Measured properties

BaCoS2 (P4/nmm) was studied experimentally, and its unit cell equals a = 4.57 Å, c = 8.94 Å, 23.3 Å³ per atom.

As measured, HfTa (Im-3m) is found to have a unit cell of a = 3.44 Å.

As measured, Bi2Te3 (R-3m, rhombohedral tetradymite, hexagonal setting) is found to have a unit cell of a = 4.39 Å, c = 30.5 Å.

C7H3BrFNO3 (P21, 173 K) was studied experimentally, and its unit cell equals 12.5 Å³ per atom.

Ba2NdPaO6 (Fm-3m, powder) was studied experimentally, and its unit cell equals a = 8.84 Å.

As measured, C14H13N2S2 (P-1, 133 K) is found to have a unit cell of 10.6 Å³ per atom.

As measured, In0.995Cd0.005 (I4/mmm) is found to have a unit cell of c = 4.94 Å.

KAgO (I4/mmm) was studied experimentally, and its unit cell equals a = 9.93 Å, c = 5.46 Å, 22.4 Å³ per atom.

As measured, PdSi (Pnma, powder) is found to have a unit cell of a = 5.65 Å, b = 3.4 Å, c = 6.15 Å.

BaGePt (P213) was studied experimentally, and its unit cell equals a = 6.75 Å, 25.6 Å³ per atom.

Hg2IO (C2/c) was studied experimentally, and its unit cell equals 25.2 Å³ per atom.

As measured, SrCl2 (Fm-3m) is found to have a unit cell of a = 7 Å, 28.6 Å³ per atom.

As measured, Sc2CdSe4 (Fd-3m) is found to have a unit cell of a = 11.21 Å.

C22H24S4 (P-1, 293.1 K) was studied experimentally, and its unit cell equals a = 10.7 Å, b = 15.76 Å, c = 6.24 Å.

As measured, Pb0.997Nd0.002Mo0.997W0.003O4 (I41/a, doped, scheelite, 293 K) is found to have a unit cell of a = 5.44 Å, c = 12.11 Å.

As measured, SiH2CCl3 (P21/c, 205 K) is found to have a unit cell of 19.7 Å³ per atom.

As measured, Mn3Ge (I4/mmm, tetragonal D0_22 Heusler) is found to have a unit cell of a = 3.82 Å, c = 7.26 Å.

As measured, Cs3IrN6O12 (Fm-3m) is found to have a unit cell of a = 11.17 Å, 15.8 Å³ per atom.

As measured, CaAl2Si2H4O10 (Cmcm) is found to have a unit cell of a = 5.85 Å, b = 8.8 Å, c = 13.14 Å, 8.9 Å³ per atom.

Tb2SiSeO4 (Pbcm, 153 K) was studied experimentally, and its unit cell equals a = 6.04 Å, b = 6.99 Å, c = 10.81 Å, 14.3 Å³ per atom.

C5H10I4S2 (P-1, 150 K) was studied experimentally, and its unit cell equals 16.4 Å³ per atom.

K2ReF6 (P-3m1, 100 K) was studied experimentally, and its unit cell equals c = 4.55 Å.

CoH12SO10 (C2/c, 150 K) was studied experimentally, and its unit cell equals 9.1 Å³ per atom.

ErH5C4SN2O7 (P21/c, 293 K) was studied experimentally, and its unit cell equals 10.3 Å³ per atom.

As measured, BaGe5 (Imma, 293 K) is found to have a unit cell of a = 4.87 Å, b = 8.34 Å, c = 13.72 Å, 23.2 Å³ per atom.

As measured, Na2BeB2O5 (C2/c, 293 K) is found to have a unit cell of 10.5 Å³ per atom.

CsRb2SiF7 (P4/mbm) was studied experimentally, and its unit cell equals a = 8.1 Å, c = 5.9 Å, 17.6 Å³ per atom.

K2CdSe2O6 (R-3m, 298 K) was studied experimentally, and its unit cell equals a = 5.7 Å, c = 18.95 Å, 16.1 Å³ per atom.

LaHg2 (P-3m1) was studied experimentally, and its unit cell equals a = 4.96 Å, c = 3.65 Å, 25.9 Å³ per atom.

As measured, Si3Ag3Sn2P6 (I-43m) is found to have a unit cell of a = 10.31 Å, 19.6 Å³ per atom.

As measured, ScPtSb (F-43m, powder) is found to have a unit cell of a = 6.31 Å.

Cu3Au (Fm-3m) was studied experimentally, and its unit cell equals a = 3.76 Å.